Bandgap
- potassium hexabromotellurate(IV): 2.17 eV
- Pb4SeBr6: 1.6 eV
- LaBrC: 0 eV
- CuAlBrCl3: 4.39 eV
- CsSnCl2.7Br0.3: 2.71 eV
- Ba1.812H2.618Br: 3.1 eV
- Bi4BrI3O4: 1.78 eV
- copper(I) bromide (CuBr): 2.99 eV
- nickel dibromide (NiBr2): 3.5 eV
- lithium bromide: 7.6 eV